ErNi₂B₂C has no band gap: it is a metal. It takes approximately 2.13 eV to lift an electron across the band gap of TlErP₂Se₆.